Some typical values of the band gap are 2.96 eV for Li2Co(WO4)2, 3.1 eV for Li0.1Zn0.9Ge1.1Ga0.9N3, 2.3 eV for Li2In2GeSe6 and 3.67 eV for Li2TiTeO6.